For Cu2SrGeS4, the forbidden gap is approximately 2.8 eV.

AgHgPS4 is a semiconductor. Its forbidden gap is 2.63 eV.

MgEr2S4 is a semiconductor whose forbidden gap is around 2.38 eV.

MnAs3H4S6N is known to have a forbidden gap of around 2.08 eV.

The conduction band of ZnS2 lies 2.7 eV above its valence band.

Cu2BaGeS4 is a semiconductor with a forbidden gap of 2.49 eV.